The band gap in SrHgSnS4 amounts to 2.72 eV. Going from Y6Si2.5S14 to KYGeS4, the band gap rises from 2.4 eV to 3.15 eV. NbPbS3 is a metal (E_g = 0 eV). La3Ge2S8I has a band gap of 3.1 eV. The band gap in CuIn5S8 amounts to about 1.3 eV.